It takes around 2.47 eV to lift an electron across the band gap of Cs3Bi1.2Sb0.8Br9. Eg(Zn2NBr) = 3.28 eV.